Bandgap
- Ce2Te3: 1.2 eV
- CeO2: 3.2 eV
- CeCrGe3: 0 eV
- CeIr2Si2: 0 eV
- CeIrSi3: 0 eV
- Ce3In: 0 eV